La2TeO6 possesses a band gap of 4.3 eV. The conduction band of Cd0.2995Hg0.7005Te lies 0.23 eV above its valence band.